How wide is the energy gap in calcium boride? It's 1.0 eV. The energy gap of yttrium tetraboride (YB4) is 0 eV, as it is metallic. The energy gap of Li2Pd3B is 0 eV, as it is metallic. How wide is the energy gap in Bi2O2(BO2(OH))? It's about 2.85 eV. For cerium nickel borocarbide (CeNi2B2C), the energy gap is zero. The conduction band of LTB lies 10.1 eV above its valence band. B12As2 exhibits an energy gap of around 3.47 eV. Re3B is metallic, so its energy gap is 0 eV. The energy gap of lutetium dodecaboride is 0 eV, as it is metallic. Tantalum monoboride is a metal (E_g = 0 eV).